- PtSb1.4Sn0.6 (Pnnm, marcasite (FeAs2-type), Pnnm setting, 200 K): unit cell (measured) a = 5.334 Å, b = 6.578 Å, c = 3.926 Å
- ZnGeN2 (P63mc): unit cell (measured) a = 3.186 Å, c = 5.174 Å
- Li0.09Ni0.91O (Fm-3m): unit cell (measured) a = 4.164 Å
- BeP2O6 (C2221): unit cell (measured) a = 9.968 Å, b = 10.08 Å, c = 8.692 Å, 12.13 Å³ per atom